For BaBiSe3, the bandgap is around 0.9 eV. RbSmGeSe4 exhibits a bandgap of 2.2 eV. The conduction band of HfS0.4Se1.6 lies 1.35 eV above its valence band. Take the bandgap of PbSe to be approximately 0.27 eV.